Consider MgB7, which has a band gap of 1.9 eV.

For MgSe, the band gap is around 4.05 eV.

The valence and conduction bands of Cs2MgGe3Se8 are separated by 2.04 eV.

Take the band gap of CsMgCl3 to be around 8.5 eV.